Gap
- KSnAs: 0.65 eV
- As0.7P0.3: 0.28 eV
- MnAs: 0 eV
- CrFeAs: 0 eV
- GaAs0.6P0.4: 1.91 eV
- KFe₂As₂: 0 eV
- TiAs: 0 eV
- BaNi₂As₂: 0 eV
- Ag₃AsO₄: 1.55 eV
- Sn₄As₃: 0 eV